Band gap
- manganese(III) oxide (Mn2O3): 0.45 eV
- Cs2HgSe2(H2O)2: 2.4 eV
- TiO2 (rutile): 3.0 eV
- boron trioxide: 9.0 eV
- distrontium stannate (Sr2SnO4): 4.6 eV
- Fe2Mo3O8: 1.0 eV